LuPd₂Si₂ is a metallic conductor, and has no band gap. LuOs₃B₂ is a metal ($E_g$ = 0 eV). The conduction band of Lu₂S₃ lies about 3.18 eV above its valence band. For LuAu, the band gap is zero. Lu₃Al₅O₁₂ has a band gap of 7.0 eV. Lu₂EuSe₄ has a band gap of 1.7 eV. Ir₂Lu has no band gap: it is a metal. What is the band gap of Ir₃Lu? It has none, as it is a metal. Ge₁₀Lu₅Rh₄ is a metallic conductor, and has no band gap. The band gap of Li₂TiTeO₆ is around 3.67 eV.